Going from Hg2Nb2O7 to Sr5Nb4O15, the band gap rises from 1.8 eV to 4.04 eV.

What is the band gap of NaBa4Ge3S10Cl? It is around 3.49 eV.

Na3Sn2ClF6 ($E_g$ = 3.88 eV) is a wide-gap material.

Na2MnGe2Se6 is a semiconductor. Its band gap is 1.93 eV.

With a band gap of approximately 3.47 eV, Na6ZnS4 is a wide-gap material.

BiNa has a band gap of 0 eV. It is a metal.

NaIn5S8 is known to have a band gap of 2.4 eV.

Na2Nb4O11 has a wider band gap (3.6 eV) than Na2FeH4C5(N2O)3 (2.45 eV).